| Compound | Band-gap energy (eV) |
|---|---|
| Zn3Pb3TeP2O14 | 4.9 |
| zinc indium telluride | 1.4 |
| ZnDy2S4 | 3.1 |
| zinc iodate | 3.9 |
| ZnSc2Se4 | 1.35 |
| ZnBaOS | 3.9 |
| ZnYb2S4 | 2.5 |
| MnZnTe2 | 2.0 |
| Mg0.27Zn0.73O | 3.92 |
| BaZn2As2 | 0.23 |